Values from experiment

Experiments find that Ca3Si2O7 (Ima2) has a unit cell of a = 21.996 Å, b = 5.087 Å, c = 11.453 Å, 13.35 Å³ per atom. Experiment gives LaCu6 (P21/c) a unit cell of 15.26 Å³ per atom. Experiments find that C14H30Cl2N4O8 (P1, 298 K) has a unit cell of a = 6.733 Å, b = 8.652 Å, c = 8.876 Å. Experiments find that TiH12N2O4F6 (P21/c) has a unit cell of 8.71 Å³ per atom. Experiments find that LiCaGaN2 (P21/c) has a unit cell of a = 5.79 Å, b = 6.969 Å, c = 5.895 Å. Experiments find that Ho2Sn2O7 (Fd-3m, powder, cubic pyrochlore, 290 K) has a unit cell of a = 10.381 Å. Experiments find that Pb2Ti4O9F2 (C2/m, powder) has a unit cell of a = 14.63 Å, b = 3.83 Å. Experiments find that H10C5S2O5 (P-1, 293 K) has a unit cell of 9.98 Å³ per atom. Experiments find that Nd4Se3O4 (Amm2) has a unit cell of b = 3.988 Å. Experiment gives Sr2Pt2In (C2/c) a unit cell of a = 10.268 Å, b = 5.99 Å, c = 8.303 Å. Experiments find that Ba3NdRu2O9 (P63/mmc) has a unit cell of a = 5.925 Å, c = 14.764 Å, 14.96 Å³ per atom. Experiment gives Mn0.965CoGe (Pnma, 220 K) a unit cell of a = 5.932 Å, b = 3.825 Å, c = 7.043 Å.